Gap
- SnB₂O₃F₂: 5.1 eV
- B₂S₃: 3.7 eV
- OsB₂: 0 eV
- K₃Ta₃B₂O₁₂: 4.0 eV